The energy gap is 0 eV for PtSn, 3.5 eV for Nd2Sn2O7, 0 eV for Ce2Sn5, 1.92 eV for SnS1.74Se0.26, 3.32 eV for Cs2SnI0.43Cl5.57 and 2.44 eV for Cs2SnS14.